Reported measurements

Task: give the experimental result for CdS (P63mc, nanostructure, wurtzite, photoluminescence, 300 K).
Answer: band gap 2.4 eV